Values from experiment

Experiment gives K2MnO4 (Pnma) a unit cell of a = 7.66 Å, b = 5.89 Å, c = 10.33 Å, 16.65 Å³ per atom.
Experiment gives K2CoO3 (Cmce) a unit cell of b = 11.3 Å, c = 12.63 Å.
Experiment gives Cs2TlBr5 (Pnma) a unit cell of a = 13.302 Å, b = 7.77 Å, c = 23.492 Å, 37.94 Å³ per atom.
Experiment gives Ba6Nd2Ti4O17 (P63/mmc, 12-layer hexagonal perovskite, 296 K) a unit cell of a = 5.993 Å, c = 29.952 Å.
Experiments find that ScNi (Pm-3m) has a unit cell of a = 3.171 Å, 15.94 Å³ per atom.
Experiment gives MgTa2O6 (P42/mnm, powder, tri-rutile) a unit cell of a = 4.719 Å, c = 9.2 Å.
Experiment gives Nd2Pd2.11Mg0.89 (P4/mbm) a unit cell of a = 7.744 Å.
Experiment gives Tm1.017Mn0.983O3 (P63cm) a unit cell of a = 6.082 Å, c = 11.391 Å.
Experiments find that Na3VS3O (Pnma) has a unit cell of a = 5.895 Å, b = 9.628 Å, c = 11.866 Å, 21.05 Å³ per atom.
Experiments find that La4Ni3O10 (P21/c, 200 K) has a unit cell of b = 5.471 Å.
Experiment gives CeMgCu2 (P63/mmc, polycrystal) a unit cell of a = 4.657 Å, c = 8.654 Å.
Experiments find that NaPH2O4 (P-1) has a unit cell of 11.60 Å³ per atom.
Experiments find that P3H30N7O12 (P21, 293 K) has a unit cell of 8.66 Å³ per atom.
Experiments find that MnSe2 (Pa-3) has a unit cell of a = 6.417 Å, 22.02 Å³ per atom.
Experiment gives Ca2Pt3Ga (R-3m) a unit cell of c = 12.388 Å.
Experiment gives C14H20N6NiS4 (P-1, 293 K) a unit cell of 11.80 Å³ per atom.